Band gap
- SnTe(PbSe)₄: 0.14 eV
- CdSnSBr₂: 2.72 eV
- ZrSnS₃: 1.16 eV
- Ba₂SnS₅: 2.38 eV
- Cs₂Ag₂SnS₄: 2.72 eV
- CePt₂Sn₂: 0 eV
- Na₂Ga₂SnS₆: 2.29 eV
- Sn₃O₄: 2.9 eV
- SnS0.4Se1.6: 1.41 eV
- Pb0.8Sn0.2S: 1.22 eV